Gap
- RbZnAgS2: 2.05 eV
- CaMgZnN2: 2.45 eV
- Cu2ZnGeSe4: 1.63 eV
- IrZn2: 0 eV
- Sr2ZnMoO6: 2.7 eV
- Cu2ZnSn0.3Ge0.7S4: 1.98 eV
- Sr2ZnCu2(SO)2: 2.7 eV
- Cu2ZnSnSe4: 1.0 eV
- Zn0.07Ga0.93N0.93O0.07: 2.89 eV
- K2Zn3Se4: 3.0 eV